Values from experiment

Experiments find that Ho3Ru2In4 (P-6, powder) has a unit cell of a = 8.004 Å, c = 3.621 Å.
Experiments find that EuLi2In2Ge2 (R-3m, 200 K) has a unit cell of a = 4.456 Å, c = 25.538 Å.
Experiments find that C4H9O2NS (P-1, 235 K) has a unit cell of 8.86 Å³ per atom.
Experiment gives C6H9N3O2 (P21, 5 K) a unit cell of a = 5.165 Å, b = 7.232 Å, c = 9.496 Å.
Experiment gives CoH9C4NO6 (Pnma, 100 K) a unit cell of a = 8.25 Å, b = 11.634 Å, c = 8.14 Å, 9.30 Å³ per atom.
Experiments find that YZnPd2 (P63/mmc) has a unit cell of a = 4.373 Å, c = 8.914 Å.
Experiment gives TaIrTe4 (Pmn21, 113 K) a unit cell of a = 3.77 Å, b = 12.421 Å, c = 13.184 Å.
Experiments find that YbNi2 (Fd-3m, cubic Laves phase C15, 300 K) has a unit cell of a = 7.096 Å.